Take the band gap of EuCu₂SnSe₄ to be 1.55 eV.

ErPd₂Sn is a metallic conductor, and has no band gap.

The valence and conduction bands of Sn1.03Te are separated by around 0.21 eV.

ScPd₂Sn has no band gap: it is a metal.

The conduction band of Bi₂Sn₂O₇ lies about 2.75 eV above its valence band.

CdSnAs₂ has a band gap of 0.26 eV.

BaHgSnS₄ possesses a band gap of around 2.77 eV.

Ag₃Sn is a metal (Eg = 0 eV).

The valence and conduction bands of SnIn₄S₈ are separated by 2.0 eV.

Take the band gap of CaSnN₂ to be about 2.3 eV.